Laboratory data

- Bi2Pd (I4/mmm): unit cell (experimental) a = 3.362 Å, c = 12.983 Å, 24.46 Å³ per atom
- AuTe2Br (Cmc21, layered orthorhombic, 100 K): unit cell (experimental) a = 4.018 Å, b = 12.284 Å, c = 8.885 Å
- LaIO (P4/nmm): unit cell (experimental) a = 4.144 Å, c = 9.126 Å, 26.12 Å³ per atom
- Gd0.2Y0.8Ni3 (R-3m): unit cell (experimental) a = 4.981 Å, c = 24.459 Å
- RbNaSnF6 (Pbcn): unit cell (experimental) a = 8.156 Å, b = 13.129 Å, c = 10.958 Å, 16.30 Å³ per atom
- CuAsPbS3 (Pmn21): unit cell (experimental) b = 8.076 Å
- NaMgAs (P4/nmm): unit cell (experimental) a = 4.422 Å
- V2C (Pbcn): unit cell (experimental) a = 4.567 Å, b = 5.744 Å, c = 5.026 Å, 10.99 Å³ per atom